SmScO3 (Pnma) by measurement -> elastic constant C22 266 GPa
Al2Si(O2F)2 (Pnma) by measurement -> elastic constant C22 292 GPa